Experiment gives CuIn0.2Ga0.8S1.6Se0.4 (I-42d) a unit cell of a = 5.48 Å, c = 10.72 Å. Experiments find that C6H2Cl4 (P21/c, 173 K) has a unit cell of a = 3.796 Å, b = 10.518 Å.